## Cr2As (P4/nmm): Highest Mn fraction x in (Cr1-xMnx)2As at which the antiferromagnetic spin structure of pure Cr2As is kept (0 to 0.24); from x = 0.25 a different antiferromagnetic order, intermediate between those of Cr2As and Mn2As, takes over
Experimental results
value: 0.24 Mn fraction x of the metal atoms